Energy gap
- CuNi(CN)₄: 2.7 eV
- Cu0.635Ga0.62Ge0.375S2: 2.29 eV
- CuGaS0.5Se1.5: 1.87 eV
- LaCu₆: 0 eV